| Crystal | Energy gap (eV) |
|---|---|
| PbHg3Ti4O12 | 2.12 |
| mercury indium selenide | 1.45 |
| ZnHg3S2Cl4 | 2.65 |
| Li2HgGeSe4 | 2.27 |
| CsHgBr3 | 3.0 |
| In1.6Ga0.4HgSe4 | 1.69 |
| Ho4O4Se3 | 1.34 |
| holmium nickel borocarbide | 0 |
| holmium (Ho) | 0 |
| HoNiSb | 0.15 |